BaMn₂Sb₂
Band gap: 0.41 eV

BaScCuS₃
Band gap: 2.06 eV

BaZr0.8Sn0.2O3
Band gap: 4.5 eV

BaCd₂P₂
Band gap: 1.46 eV

K₂BaSnS₄
Band gap: 3.09 eV

barium metatantalate
Band gap: 4.1 eV